Eu3InP3 possesses a band gap of 0.5 eV. LaInPt has no band gap: it is a metal. Another example is In4SnSe4, with a band gap of 1.6 eV. EuRhIn is a metal, with no band gap. Another example is Cs2InP2S7, with a band gap of 3.24 eV. The valence and conduction bands of CuGa0.75In0.25Se2 are separated by 1.46 eV. Cs2In2Cl6 is known to have a band gap of 3.0 eV. Another example is InSe, with a band gap of 1.25 eV. InNi3 is a metal (E_g = 0 eV). The conduction band of Cd3In2Te6 lies about 1.16 eV above its valence band.